SrPb3
Band gap: 0 eV

SrGa2S4
Band gap: 4.4 eV

Sr5Nb4O15
Band gap: 4.04 eV

SrNi2As2
Band gap: 0 eV